Mg3Pb3TeP2O14 exhibits a band gap of 4.96 eV.

Na8Pb2(Ge2S6)2 possesses a band gap of around 2.43 eV.

What is the band gap of PbO (tetragonal)? It is 1.9 eV.

With a band gap of approximately 0.14 eV, SnTe(PbSe)4 is a narrow-gap material.